For cesium antimonide, Eg = 1.6 eV.

RuSbTe (Eg = 0.5 eV) is a semiconductor.

The energy gap of Ba2Sb2O2S3 is 2.78 eV.

The energy gap of La3Sb4Au3 is around 0.15 eV.

What is the energy gap of nickel antimonide sulfide (NiSbS)? It has none, as it is a metal.

Another example is KSb5S8, with an energy gap of around 1.82 eV.

What is the energy gap of dicopper antimonide (Cu2Sb)? It has none, as it is a metal.

Cs3Sb1.48Bi0.52Cl9 has a 2.83 eV energy gap.

Going from SiSbTe3 to PbSbO2I, the energy gap rises from 0.6 eV to 2.48 eV.